Table 2. Energy gap of some solids
Material	E_g (eV)
BiGaTeO6	3.49
Sr2ZnTeO6	4.14
RbCuTeS3	1.95
NaScTe2	1.2
CuTeI	1.4
Mn3TeO6	2.6